Table 4. Bandgap of some solids
Material	E_g (eV)
GaNb4Se8	0.12
Mg0.457Mn0.543SiN2	3.6
KSF (K2SiF6)	9.6
Mn5Si3	0